Some typical values of the band-gap energy are 9.8 eV for GaF3 and 6.36 eV for KSrCO3F.